The energy gap of HoNi0.92Sb is 0.15 eV. InSbMoO6 (E_g = 2.9 eV) is a semiconductor. Sb2PbO6 has a 3.54 eV energy gap. The conduction band of Cu3SbSe3 lies approximately 0.95 eV above its valence band. PbSb2S4 exhibits an energy gap of 1.13 eV. It takes 0.1 eV to lift an electron across the energy gap of ErNi0.96Sb.